Ce3Sn is a metal (Eg = 0 eV). CePt2Si2 has no band gap: it is a metal. For dicerium trioxide, the band gap is around 2.4 eV. CePt2In7 is a metal (Eg = 0 eV). For CeCu2Ge2, the band gap is zero. KCeSiS4 has a band gap of about 2.68 eV. The band gap of cerium scandate is 2.91 eV. How wide is the band gap in CeTi2O6? It's 2.7 eV. CeRuSi3 is metallic, so its band gap is 0 eV. The valence and conduction bands of cerium fluorosulfide (CeSF) are separated by 2.08 eV.